Experiments find that ScAgSn (Ima2, 293 K) has a unit cell of a = 8.7 Å, b = 12.25 Å, c = 7.08 Å, 21.0 Å³ per atom.